Table 2. Band gap of some solids
Material	$E_g$ (eV)
chromium disilicide (CrSi2)	0.35
rhenium disilicide	0.13
OsSiZr	0
Li2In2SiSe6	2.54
praseodymium monosilicide (PrSi)	0
NbSiAs	0